The gap is 1.83 eV for ZnSc2S2.8Se1.2 and 0 eV for ScAu.